Na2Ga2SnS6's band gap is 2.29 eV.

Take the band gap of Na2Nb4O11 to be approximately 3.6 eV.